Some typical values of the energy gap are 0 eV for CeRhSi2, 7.15 eV for lutetium disilicate, 3.6 eV for Y4S3(Si2O7), 0 eV for CeNiSi2, 0 eV for Pr5Si3 and 0 eV for CeCu2Si2.